TlMo6O17 is a metal, with no bandgap. For TlBiP2S6, E_g = 1.81 eV. The conduction band of Tl4Sn5S12 lies around 1.51 eV above its valence band. For thallium lead triiodide, the bandgap is around 2.3 eV.